Experimental results

Ag2CO3 (P21/m, powder, 298 K) by measurement -> formation enthalpy -506 kJ/mol
Ag2Se (P212121, at 298 K, by solid-state galvanic cell measurements) by measurement -> formation enthalpy -43 kJ/mol
RbBrO3 (R3m, 298.15 K) by measurement -> formation enthalpy -367 kJ/mol
Li2Ca (P63/mmc) by measurement -> formation enthalpy -8.7 kJ/mol
TmClO (R-3m, powder) by measurement -> formation enthalpy -990 kJ/mol
Mo5Si3 (I4/mcm, 298 K) by measurement -> formation enthalpy -306 kJ/mol
GdSb (Fm-3m, powder, 300 K) by measurement -> formation enthalpy -240 kJ/mol
CsF (Fm-3m, 298 K) by measurement -> formation enthalpy -555 kJ/mol
Na5Al3F14 (P4/mnc, 298 K) by measurement -> formation enthalpy -7580 kJ/mol
Au2Pb (Fd-3m, at 298 K, by solution calorimetry in liquid lead) by measurement -> formation enthalpy -9.3 kJ/mol
ThRh3 (Pm-3m) by measurement -> formation enthalpy -241 kJ/mol
Zr5Al4 (P63/mcm) by measurement -> formation enthalpy -468 kJ/mol
Co6.76Mo6.24 (R-3m, 298 K) by measurement -> formation enthalpy -49 kJ/mol
K2S3 (Cmc21, powder, 298.15 K) by measurement -> formation enthalpy -467 kJ/mol
Bi2O2Se (I4/mmm, give or take 0.035, at 298 K, from decomposition pressures) by measurement -> formation enthalpy -438 kJ/mol
EuPO4 (P21/c, powder, 298 K) by measurement -> formation enthalpy -1870 kJ/mol
FeAg2SnS4 (I-42m, powder, 298 K) by measurement -> formation enthalpy -345 kJ/mol
NaHg2 (P6/mmm, powder) by measurement -> formation enthalpy -75 kJ/mol
CaH4SO6 (C2/c, at 298 K) by measurement -> formation enthalpy -2020 kJ/mol
SiC (F-43m, 298.15 K) by measurement -> formation enthalpy -73 kJ/mol
SrH2 (Pnma, at 298 K) by measurement -> formation enthalpy -180 kJ/mol
CeNi5 (P6/mmm, powder) by measurement -> formation enthalpy -169 kJ/mol
FeB (Pnma, powder, 298 K) by measurement -> formation enthalpy -71 kJ/mol
YCl3 (C2/m, 298 K) by measurement -> formation enthalpy -1000 kJ/mol